Some typical values of the band gap are 2.35 eV for SrCaTa2(NO2)2 and 10.86 eV for KCaF3.